It takes approximately 4.09 eV to lift an electron across the forbidden gap of KLaTiO₄. What is the forbidden gap of KLaGeS₄? It is 3.4 eV. KTaN₂ is characterized by a forbidden gap of around 2.5 eV. K₂PdBr₄ has a forbidden gap of around 1.82 eV. K₂Ag₂SnSe₄ has a wider forbidden gap (1.8 eV) than KSnAs (0.65 eV).